The conduction band of Nb2SnO6 lies 2.3 eV above its valence band.

SrHgSnS4 has a wider band gap (2.72 eV) than Ba2SnS5 (2.38 eV).

Going from Ag2SnTe3 to SmSF, the band gap rises from 0.08 eV to 2.53 eV.

Consider KSmGeSe4, which has a band gap of 2.2 eV.